- Ba6Eu(ClF6)2 (P-6): unit cell (experimental) a = 10.593 Å, c = 4.164 Å
- BiPO4 (P21/c, powder, 300 K): unit cell (experimental) b = 6.942 Å
- Na2Mg(CO3)2 (R-3): unit cell (experimental) a = 4.942 Å, c = 16.406 Å
- Y3Ni0.5SiS7 (P63): unit cell (experimental) a = 9.764 Å, c = 5.638 Å
- Hf2Al3Cu (Fd-3m, 298 K): unit cell (experimental) a = 7.343 Å
- SbAs (R-3m): unit cell (experimental) a = 4.026 Å, c = 10.837 Å, 25.35 Å³ per atom
- La5Sn4 (Pnma): unit cell (experimental) a = 8.448 Å, b = 16.26 Å, c = 8.604 Å, 32.83 Å³ per atom
- Tl2Ge2S5 (C2/c): unit cell (experimental) 26.24 Å³ per atom
- EuHo2O4 (Pnma, powder): unit cell (experimental) c = 11.904 Å
- Ce0.6Nd0.4B6 (Pm-3m, 5 K): unit cell (experimental) a = 4.144 Å
- C6H9N3O2 (P212121, 298 K): unit cell (experimental) a = 5.159 Å, b = 7.337 Å, c = 18.782 Å
- Sr9Ce2Ti12O36 (R-3c, ceramic, trigonal tilted perovskite, A-site deficient, hexagonal setting, 300 K): unit cell (experimental) a = 5.509 Å, c = 13.499 Å
- Cr7C3 (Pnma): unit cell (experimental) a = 4.526 Å, b = 7.01 Å, c = 12.142 Å, 9.63 Å³ per atom
- MnBiO3 (C2/c, 300 K): unit cell (experimental) a = 9.552 Å, b = 5.627 Å, c = 9.878 Å
- NaP2H5O8 (P21/c): unit cell (experimental) 10.79 Å³ per atom
- NbFeGa (P63/mmc): unit cell (experimental) c = 8.077 Å
- CuCrO2 (R-3m, ceramic, delafossite 3R, hexagonal setting, 300 K): unit cell (experimental) a = 2.973 Å, c = 17.086 Å
- CuH16C4S2N4O6 (P21/c, 150 K): unit cell (experimental) 9.55 Å³ per atom
- LaSiBO5 (P31): unit cell (experimental) a = 6.815 Å, c = 6.758 Å, 11.33 Å³ per atom
- Sr2TiFeO6 (Pm-3m): unit cell (experimental) a = 3.899 Å
- ZrNi (Cmcm): unit cell (experimental) b = 9.937 Å
- MnTe (P63/mmc, powder, hexagonal alpha (NiAs type)): unit cell (experimental) a = 4.148 Å
- Zr3.248Sn0.752 (Pm-3n): unit cell (experimental) a = 5.625 Å
- NaC5O2N7H10 (P-1, 178 K): unit cell (experimental) 9.58 Å³ per atom
- Mo0.4Ta0.6Se2 (R3m, 3-layer polytype): unit cell (experimental) a = 3.382 Å, c = 19.14 Å
- Cu2HgI4 (I-42m, powder, 298 K): unit cell (experimental) a = 6.067 Å, c = 12.227 Å
- Na3NbO4 (C2/m, 20 K): unit cell (experimental) 12.16 Å³ per atom
- C14H20N2NiO8S2 (P-1, 296 K): unit cell (experimental) 9.72 Å³ per atom
- C9H17NO6 (P21, 293 K): unit cell (experimental) 8.29 Å³ per atom
- Ta2MnZn2O8 (C2/c): unit cell (experimental) 11.48 Å³ per atom
- C5H5O2 (P-1, 120 K): unit cell (experimental) 9.58 Å³ per atom
- Cu3AsS4 (Pmn21): unit cell (experimental) a = 7.43 Å, b = 6.46 Å, c = 6.18 Å, 18.54 Å³ per atom